It takes around 4.09 eV to lift an electron across the band gap of MgSn(OH)6. Cs2SnCl4.86Br1.14 is a wide-gap material. Its band gap is approximately 4.03 eV. The accepted value for the band gap of Cs2SnCl4.25Br1.75 is 3.77 eV. TiNi2Sn is a metallic conductor, and has no band gap. Sr2SnO4 is known to have a band gap of approximately 4.6 eV. Sn3O4 is a semiconductor whose band gap is approximately 2.9 eV. BaSn5 is metallic, so its band gap is 0 eV. MgSrSnSe4 possesses a band gap of around 1.8 eV. Take the band gap of Sn4Se3S to be about 0.94 eV. E_g(Cs2SnCl2.35Br3.65) = 3.4 eV.